The accepted value for the gap of MnSb2Se4 is 0.31 eV.

The accepted value for the gap of MnV2O6 is 1.31 eV.

The valence and conduction bands of Zn0.12Mn0.88Ga2Se4 are separated by 2.65 eV.

IrMn3 is a metal, with no gap.

With a gap of around 2.03 eV, Li2MnSnSe4 is a semiconductor.

Ag2MnSnS4 is a semiconductor. Its gap is about 2.0 eV.

MnGa4 has no gap: it is a metal.

For Mn5Si3, the gap is zero.

La2MnNiO6 exhibits a gap of 1.4 eV.

Mn(BiTe2)2 (E_g = 0.17 eV) is a narrow-gap material.